$E_g$(Bi2Mo0.94W0.06O6) = 2.56 eV. Ca0.98Mg0.02TiO3's band gap is 3.44 eV. Bi2O2(BO2(OH)) has a 2.85 eV band gap. With a band gap of 3.35 eV, LaHfO2N is a wide-gap material.